| Crystal | Eg (eV) |
|---|---|
| Zn0.9Ge0.9Ga0.2N2 | 3.05 |
| Al0.4Ga0.6Sb | 1.16 |
| RuGa2 | 0.42 |
| FeGa5U | 0 |